Another example is Hg3S2Cl2, with a band gap of approximately 2.56 eV.

CuTeCl has a 1.4 eV band gap.

CdCl2's band gap is 6.4 eV.

Hg2Cl2's band gap is about 3.5 eV.

For Nb3Se5Cl7, Eg = 1.49 eV.

The accepted value for the band gap of KCl is 8.5 eV.

For TiOCl, Eg = 1.8 eV.

CsPbBr0.6Cl2.4's band gap is 2.79 eV.

It takes 2.3 eV to lift an electron across the band gap of KBa2SnS4Cl.

CrOCl is characterized by a band gap of 2.8 eV.